Consider AgAsS2, which has a gap of 2.08 eV.

Take the gap of Ca2CdAs2 to be 1.0 eV.